Laboratory data

## LaTe (Fm-3m, roughly, to the CsCl type)
Measured results
transition pressure: 7 GPa